Laboratory data

| formula | unit cell, experimental |
|---|---|
| Ni8N (Fm-3m, film) | a = 7.25 Å |
| Fe2S3O12 (P21/c) | 12.11 Å³ per atom |
| La (P63/mmc, film, 300 nm) | a = 3.769 Å |
| KCu4S3 (P4/mmm) | a = 3.899 Å |
| Bi1.7Sb0.3Se3 (R-3m) | c = 28.65 Å |
| ErAl9Fe4Si6 (P42/nmc, 298 K) | a = 8.688 Å, c = 15.115 Å, 14.26 Å³ per atom |
| Rh3Pb2S2 (R-3m, 293 K) | c = 13.784 Å |
| KC10NF14 (C2/c, 100 K) | 12.56 Å³ per atom |